CoTa2 is metallic, so its band gap is 0 eV. Take the band gap of KTaN2 to be 2.5 eV. The band gap of Ta5Ge3 is 0 eV, as it is metallic. BaTaO2N is known to have a band gap of about 1.8 eV.